Measured properties

| compound | value [A^3], experimental |
|---|---|
| LaGaO3 (R-3c): Volume of one GaO6 octahedron in R-3c LaGaO3 at a hydrostatic pressure of 2.356 GPa, just above the transition from Pbnm (it falls with further pressure) | 10.066 |
| Al2SiO5 (P-1): Unit-cell volume of kyanite (four formula units) at 4.56 GPa hydrostatic pressure, down from 293.31 A^3 at ambient pressure | 286.73 |
| LaGaO3 (R-3c): Volume of one GaO6 octahedron in R-3c LaGaO3 at a hydrostatic pressure of 8.127 GPa (down from 10.066 A^3 at 2.356 GPa) | 9.782 |
| HfO2 (P21/c, powder): Monoclinic unit-cell volume (four formula units) of HfO2 doped with a nominal 1 mol% Ta, at ambient conditions. It is reported as nearly unchanged by Ta up to this level. The ceramic also holds about 7% Zr impurity | 138.04 |
| Al2SiO5 (Pnnm): Unit-cell volume of andalusite (four formula units) at a hydrostatic pressure of 9.828 GPa, down from 341.926 A^3 at 1 bar | 323.28 |
| GaAgS2 (I-42d, 298 K): Cell volume (4 formula units) of AgGaS2 in the monoclinic Cc phase at 5.6 GPa (a = 8.065, b = 8.039, c = 6.226 A, beta = 128.50 degrees), against 342.47 A^3 for the I-42d phase at ambient pressure; the decrease includes the compression to 5.6 GPa | 315.9 |
| MgSiO3 (R-3, polycrystal): Ambient volume of the hexagonal cell (6 formula units) of ilmenite-type Mg0.46Fe1.04Si0.49O3, in which Fe3+ replaces about half of the Si and half of the Mg. This is the volume itself, not a change: Fe enlarges the cell, to midway between pure MgSiO3 and Fe2O3 | 282.8 |
| Ti (P63/mmc, polycrystal, 300 K): Volume of the three-atom cell of Ti after the change from hcp to omega (P6/mmm), at 300 K and ambient pressure (the two-atom hcp cell of the same material is 35.348 A^3, so omega is about 1.4% smaller per atom) | 52.3 |
| LaNbO4 (C2/c): Unit-cell volume (4 formula units) at 3.26 GPa hydrostatic pressure, down from 332.81 A^3 at room pressure | 323.59 |
| B2Mo (R-3m): Zero-pressure volume of the hexagonal unit cell (6 formula units) of R-3m MoB2 with 10% of the Mo replaced by Re, from a Vinet equation-of-state fit to room-temperature X-ray data; an absolute volume, not a change (uncertainty 0.99 A^3) | 164.73 |
| BaTiO3 (P4mm, polycrystal, 97% dense): Tetragonal unit-cell volume with 30% of Ba replaced by Sr, down from 64.43 A^3 in undoped BaTiO3 | 62.65 |
| C2H2Cl4 (P21/c, 295 K): Unit-cell volume (four molecules) of beta-1,1,1,2-tetrachloroethane, P21/c, under a pressure of 1.05 GPa at 295 K; an absolute value, which falls as pressure rises | 564.6 |